Experimental results

As measured, MoS2 (P63/mmc, few layer, 2 layers, 2H bilayer, 300 K) is found to have a work function of 4.57 eV. As measured, MoO3 (Pnma, monolayer, alpha-MoO3 monolayer, 300 K) is found to have a work function of 6.3 eV. As measured, Ag (Fm-3m, film) is found to have a work function of 4.26 eV. La1.2Sr1.8Mn2O7 (I4/mmm, surface, (001) face, n=2 Ruddlesden-Popper, tetragonal, 60 K) was studied experimentally, and its work function equals 3.56 eV. As measured, Nb (Im-3m, (311) face) is found to have a work function of 4.29 eV. Ir (Fm-3m, (100) face) was studied experimentally, and its work function equals 5.96 eV. Cs (Im-3m, polycrystal, 300 K) was studied experimentally, and its work function equals 1.92 eV. As measured, Ta (Im-3m, (110) face) is found to have a work function of 4.74 eV. As measured, FeSn (P6/mmm, film, (0001) face, hexagonal kagome (alternating Fe3Sn and Sn2 layers)) is found to have a work function of 4.1 eV. As measured, Co (P63/mmc, surface) is found to have a work function of 5 eV. Sn0.5Pb0.5S (Pnma, (100) face, orthorhombic layered (SnS type)) was studied experimentally, and its work function equals 4.2 eV. CuSbS2 (Pnma, film, chalcostibite) was studied experimentally, and its work function equals 4.73 eV.